Values from experiment

## Si2N2O (Cmc21, polycrystal, 100% dense, 293 to 1073 K)
Lab-measured results
linear thermal expansion coefficient: 3.55 10⁻⁶/K

## Zn2GeO4 (R-3, 300 to 475 K)
Lab-measured results
linear thermal expansion coefficient: 0.847 10⁻⁶/K

## Mg2.99Y0.01Sb2 (P-3m1, 95% dense, 303 to 724 K)
Lab-measured results
linear thermal expansion coefficient: 22.6 10⁻⁶/K

## MoPb2O5 (C2/m, powder, along b, 298 to 1073 K)
Lab-measured results
linear thermal expansion coefficient: 29 10⁻⁶/K

## ZnSb (Pbca, powder, orthorhombic ZnSb, along c, 300 K)
Lab-measured results
linear thermal expansion coefficient: 4.04 10⁻⁶/K

## Ni2Si (Pnma, powder, along b, 295 to 1173 K)
Lab-measured results
linear thermal expansion coefficient: 19.4 10⁻⁶/K

## CaMnO3 (Pnma, 300 to 773 K)
Lab-measured results
linear thermal expansion coefficient: 15.6 10⁻⁶/K

## Al1.002Fe0.003HO2 (Pnma, along b, 298 to 713 K)
Lab-measured results
linear thermal expansion coefficient: 8.5 10⁻⁶/K

## LaCO3F (P-62c, powder, hexagonal bastnäsite, along c, 298 K)
Lab-measured results
linear thermal expansion coefficient: 9.51 10⁻⁶/K

## Er (P63/mmc, in the basal plane, 295 K)
Lab-measured results
linear thermal expansion coefficient: 7.9 10⁻⁶/K

## Fe2N0.650C0.270 (P-31m, in the basal plane, 295 to 573 K)
Lab-measured results
linear thermal expansion coefficient: 18.4 10⁻⁶/K

## CsAlSiO4 (Pna21, powder, along a, 273 K)
Lab-measured results
linear thermal expansion coefficient: 47.46 10⁻⁶/K

## Ca2Sb2O7 (Imma, powder, along a, 298 to 1273 K)
Lab-measured results
linear thermal expansion coefficient: 9.49 10⁻⁶/K

## Nb2AlC (P63/mmc, polycrystal, 303 to 1323 K)
Lab-measured results
linear thermal expansion coefficient: 8.1 10⁻⁶/K

## SiO2 (P3121, in the basal plane, 293 K)
Lab-measured results
linear thermal expansion coefficient: 12.2 10⁻⁶/K

## B13N2 (R-3m, powder, rhombohedral, boron carbide type, 298 to 1273 K)
Lab-measured results
linear thermal expansion coefficient: 7.1 10⁻⁶/K

## NaBF4 (Cmcm, powder, along b, 293 to 513 K)
Lab-measured results
linear thermal expansion coefficient: 165 10⁻⁶/K

## ZnSb (Pbca, powder, orthorhombic ZnSb, 300 K)
Lab-measured results
linear thermal expansion coefficient: 13.8 10⁻⁶/K

## Bi2Se3 (R-3m, powder, in the basal plane, 270 K)
Lab-measured results
linear thermal expansion coefficient: 11 10⁻⁶/K

## Sm2CuO4 (I4/mmm, polycrystal, 298 to 1173 K)
Lab-measured results
linear thermal expansion coefficient: 12.6 10⁻⁶/K

## Cr3C2 (Pnma, 290 to 1070 K)
Lab-measured results
linear thermal expansion coefficient: 10.3 10⁻⁶/K

## NaAl(SiO3)2 (C2/c, 295 to 1073 K)
Lab-measured results
linear thermal expansion coefficient: 8.47 10⁻⁶/K

## UNiGe (Pnma, polycrystal, along a, 300 K)
Lab-measured results
linear thermal expansion coefficient: 21 10⁻⁶/K

## Sr2PdO3 (Immm, powder, orthorhombic Sr2CuO3 type, 300 K)
Lab-measured results
linear thermal expansion coefficient: 10 10⁻⁶/K

## BN (P63/mmc, powder, hexagonal layered (h-BN), in the basal plane, 295 to 1263 K)
Lab-measured results
linear thermal expansion coefficient: -0.35 10⁻⁶/K

## B(HO)3 (P-1, greatest principal value, 303 to 353 K)
Lab-measured results
linear thermal expansion coefficient: 256 10⁻⁶/K

## BaLa3(NiO4)2 (I4/mmm, 303 to 1273 K)
Lab-measured results
linear thermal expansion coefficient: 14 10⁻⁶/K

## V2GeC (P63/mmc, powder, along c, 298 to 1073 K)
Lab-measured results
linear thermal expansion coefficient: 15.8 10⁻⁶/K

## PtSn4 (Ccce, 298 K)
Lab-measured results
linear thermal expansion coefficient: 16.4 10⁻⁶/K

## NaHSO4 (P-1, powder, along c, 293 to 403 K)
Lab-measured results
linear thermal expansion coefficient: 35 10⁻⁶/K

## Zr4CoNi (I4/mcm, along c, 303 to 573 K)
Lab-measured results
linear thermal expansion coefficient: 1.4 10⁻⁶/K

## Mo0.464V0.536 (Im-3m, 293 to 1073 K)
Lab-measured results
linear thermal expansion coefficient: 8.42 10⁻⁶/K